LaS₃Y is a semiconductor. Its bandgap is 2.0 eV. The valence and conduction bands of lanthanum lutetium oxide are separated by around 5.6 eV. La₂Sb is a metal, with no bandgap. LaNiO₃ is a metal ($E_g$ = 0 eV). For LaRhSi₃, the bandgap is zero. Another example is CaLa₄Ti₄O₁₅, with a bandgap of approximately 3.79 eV. What is the bandgap of LaBiFe₂O₆? It is approximately 2.17 eV. La₃Tl has a bandgap of 0 eV. It is a metal. LaNiAsO has a bandgap of 0 eV. It is a metal. KCuLa₂S₆ is known to have a bandgap of around 2.4 eV.